composition & method & unit cell \\
\hline
Ag2Hg7As4I6 (Pa-3) & experiment & a = 13.107 Å, 29.63 Å³ per atom \\
Rb3Sb5O14 (Pbam) & experiment & a = 7.188 Å, b = 24.477 Å, c = 7.33 Å, 14.66 Å³ per atom \\
Ni4B3 (C2/c) & experiment & 8.52 Å³ per atom \\
C9H8NO3 (P-1, 100 K) & experiment & 9.69 Å³ per atom \\